| Compound | Band-gap energy (eV) |
|---|---|
| GaPO4 | 7.1 |
| (Al0.17Ga0.83)2O3 | 4.98 |
| InGaZnO4 | 3.5 |
| Ga0.4In1.6Se3 | 2.04 |
| Nb3Ga | 0 |
| Lu3Ga5O12 | 5.53 |